Reported measurements

composition, source, unit cell
Nb2Cr3Ga (P63/mmc), experimental, c = 8.224 Å
BaTm2ZnO5 (Pnma), experimental, "a = 12.255 Å, b = 5.678 Å, c = 7.019 Å, 13.57 Å³ per atom"